Gadolinium disilicide (GdSi2) is a metal (Eg = 0 eV). GGG's gap is about 5.7 eV. Consider GdBrH2, which has a gap of 2.66 eV. PbGd2Te4 has a gap of 0.46 eV. What is the gap of gadolinium aluminate (GdAlO3)? It is 7.08 eV. Eg(Gd2FeSbO7) = 2.15 eV.